Consider Al0.28In1.72Se3, which has a forbidden gap of about 2.0 eV. The accepted value for the forbidden gap of Zn2InGaO5 is approximately 3.23 eV.